The forbidden gap is 2.4 eV for CuGa3S5, 3.44 eV for CdGa2S4, 2.84 eV for Ga2S3, 2.37 eV for PbGa2GeS6, 2.88 eV for BaGa2SiSe6, 3.4 eV for GaN, 3.65 eV for Gd3WO6Cl3, 1.62 eV for Cu3GdS3, 4.46 eV for Ba2GdSbO6 and 3.28 eV for Gd2MoO6.